The band gap of CeRh₂ is 0 eV, as it is metallic.

CeAuSb₂ is metallic, so its band gap is 0 eV.

CeMg₂ is a metal ($E_g$ = 0 eV).

CeSi₂ has no band gap: it is a metal.